| Material | Energy gap (eV) |
|---|---|
| cadmium thiogallate | 3.44 |
| Li2CdSnS4 | 3.26 |
| Cd(InTe2)2 | 1.15 |
| Zn0.07Cd0.93S | 2.5 |